| composition | value [10^10 dyn/cm2], measured |
|---|---|
| Bi (R-3m, 301 K): Shear stress per unit engineering shear strain (radians) between a basal-plane direction such as [1-100] and the trigonal axis [0001] of bismuth, in the small-strain limit: the adiabatic stiffness c44. Positive means the stress rises with the strain; 10^10 dyn/cm2 equals 1 GPa | 11.3 |